Laboratory data

- ZnO (P63mc): Magnitude of the principal electric field gradient (along c) at the nucleus of an ionised Li interstitial on the octahedral site, at room temperature: value (measured) 1.342 1e20 V/m^2